For ScV₆Sn₆, the band gap is zero. With a band gap of around 3.1 eV, RbVO₃ is a wide-gap material. V₃Al is a metallic conductor, and has no band gap. The accepted value for the band gap of LaVO₃ is approximately 1.1 eV.